It takes 2.83 eV to lift an electron across the band gap of BiSnSbO6.

The accepted value for the band gap of Cs3Bi2Br4.44I4.56 is 2.13 eV.

The conduction band of BiZn2VO6 lies about 2.4 eV above its valence band.

The valence and conduction bands of bismuth iron chromium oxide (Bi2FeCrO6) are separated by 1.5 eV.